## FeSn2 (I4/mcm, by neutron diffraction, on a powder)
Experimental results
Néel temperature: 384 K

## ErGa2 (P6/mmm)
Experimental results
Néel temperature: 7.5 K

## PrB6 (Pm-3m, by specific heat, expansion and resistivity, on single crystals)
Experimental results
Néel temperature: 6.9 K

## CaCrO3 (Pnma, by susceptibility and neutron diffraction, on a powder)
Experimental results
Néel temperature: 90 K

## RbFe(MoO4)2 (P-3)
Experimental results
Néel temperature: 3.8 K

## MgV2O4 (Fd-3m, by neutron diffraction, on a single crystal)
Experimental results
Néel temperature: 42 K